Measured properties

Measurements on Fe2.925Ca0.081Mg0.069Al1.9Si3O12 (Ia-3d, 298 K) yield a shear modulus of 94.1 GPa.

By experiment, one obtains for BN (F-43m, zincblende) a shear modulus of 399 GPa.

By experiment, one obtains for Ba2YCu3O7 (Pmmm, powder, 0 K) a shear modulus of 63.09 GPa.

Measurements on Al2O3 (R-3c) yield a shear modulus of 163.1 GPa.

By experiment, one obtains for ScAl3 (Pm-3m, polycrystal) a shear modulus of 68.4 GPa.

By experiment, one obtains for EuPO4 (P21/c, polycrystal) a shear modulus of 62 GPa.

Measurements on MgSiO3 (Pbca) yield a shear modulus of 76.8 GPa.

Measurements on Tb (P63/mmc) yield a shear modulus of 22.4 GPa.

By experiment, one obtains for AlHO2 (Pmn21) a shear modulus of 145.2 GPa.

Measurements on TaC0.99 (Fm-3m) yield a shear modulus of 227 GPa.

By experiment, one obtains for Os (P63/mmc) a shear modulus of 275.2 GPa.

By experiment, one obtains for Fe0.69Mn0.31 (Fm-3m, fcc austenite (gamma), 300 K) a shear modulus of 70.7 GPa.